Y4AlSiNO8 (E_g = 4.56 eV) is a wide-gap material.

What is the band gap of YMnO3? It is around 1.28 eV.

CuYO2 is known to have a band gap of around 3.5 eV.

For LaY, the band gap is zero.

Take the band gap of YMoB4 to be approximately 0.28 eV.

For YVO4, the band gap is 3.7 eV.